CeAuSb₂ is metallic, so its band gap is 0 eV. The band gap of CeRh is 0 eV, as it is metallic. What is the band gap of Ce₃In? It has none, as it is a metal. Ce₂Rh₃Si₅ is metallic, so its band gap is 0 eV. Cerium nickel borocarbide is a metallic conductor, and has no band gap. Ce₃I(SiS₄)₂ is known to have a band gap of 2.92 eV.